Measured properties

Q: What plasma energy has been measured for MnSi (P213)?
A: 2.32 eV.

Q: What plasma energy has been measured for LuNi2B2C (I4/mmm, in the basal plane)?
A: 3.3 eV.